The conduction band of AgScO2 lies around 3.8 eV above its valence band.

For MgTiO3, the band gap is approximately 3.7 eV.

It takes 1.12 eV to lift an electron across the band gap of EuO.

NdCuTeO has a 2.26 eV band gap.